Take the bandgap of Cs₂TiBr₂I₄ to be about 1.04 eV.

For tetracesium lead hexabromide, the bandgap is about 3.9 eV.

What is the bandgap of LaOBiS₂? It is 1.0 eV.

What is the bandgap of bismuth tellurium chloride? It is 0.7 eV.

The bandgap of bismuth disulfide (BiS₂) is about 1.1 eV.

The bandgap of cesium bismuth telluride (CsBi₄Te₆) is 0.1 eV.

The accepted value for the bandgap of AgBi₃S₅ is approximately 0.6 eV.

Take the bandgap of Cu₃BiS₃ to be approximately 1.2 eV.

U₃Bi₄Ni₃ has a bandgap of approximately 0.1 eV.

It takes 2.62 eV to lift an electron across the bandgap of Rb₃Bi₂Br₉.